The energy gap of Ru₂Y is 0 eV, as it is metallic. The conduction band of Cu₃YTe₃ lies around 0.72 eV above its valence band. CoIn₈Y₂ is a metal (Eg = 0 eV). With an energy gap of 2.8 eV, Y₃Fe₅O₁₂ is a semiconductor. YFeO₃ has a wider energy gap (2.6 eV) than YH₃ (2.45 eV).